Measured properties

| formula | value [at% of metal atoms], measured |
|---|---|
| CoSi2 (Fm-3m, polycrystal): Upper limit of Fe solubility in bulk fluorite-type CoSi2, as Fe's share of the metal atoms (x about 0.015 in FexCo1-xSi2). Below it Fe sits on two sites of cubic symmetry; above it a separate FeSi2 phase forms | 1.5 |